SrGa₂S₄ is a wide-gap material with a band gap of approximately 4.4 eV. GaCuO₂ (Pna21) is characterized by a band gap of approximately 1.47 eV. ZnGa₂GeN₄ has a 3.02 eV band gap. The band gap in Cu0.65Ga0.615Ge0.375S2 amounts to 2.36 eV.